| Crystal | $E_g$ (eV) |
|---|---|
| YbV2BiO8 | 2.6 |
| YbPdCu4 | 0 |
| ytterbium(II) sulfide (YbS) | 1.0 |
| ytterbium monoselenide | 1.35 |
| ytterbium | 0 |
| KYbSiS4 | 2.34 |